Cu3Cd2In3S8 is a semiconductor. Its bandgap is about 1.43 eV. The bandgap is 1.0 eV in MgCu2O3, against 0.9 eV in CuGe2P3. BiCuSeO has a bandgap of 0.8 eV. Cu3AsSe4 (I-42m) is a semiconductor whose bandgap is 0.88 eV. Consider BaCuSF, which has a bandgap of 3.2 eV.